Experimental results

Q: What unit cell has been measured for W3CoB3 (Cmcm)?
A: a = 3.173 Å, b = 8.422 Å, c = 10.728 Å.